Table 9. Band gap of some solids
Material	Eg (eV)
C (diamond)	5.47
RbPbCO3F	4.1
FeC2(SN)2	3.2
C26H16	1.4
CaC6	0
Nb4AlC3	0